The conduction band of CuPb13Sb7S24 lies 1.44 eV above its valence band. Pb0.8Sn0.2Te is a narrow-gap material whose energy gap is about 0.2 eV. ZnGa6Pb5S15 has a 2.32 eV energy gap. $E_g$(Ag2PbSiS4) = 1.87 eV. The energy gap of PbTb2Te4 (0.49 eV) is narrower than that of PbGa4S7 (3.08 eV). Pb2GeS4 is known to have an energy gap of approximately 2.29 eV. Cs4PbCl6 exhibits an energy gap of 4.37 eV. PbSb2S4 is known to have an energy gap of approximately 1.13 eV. For PbTe0.65Se0.35, $E_g$ = 0.3 eV.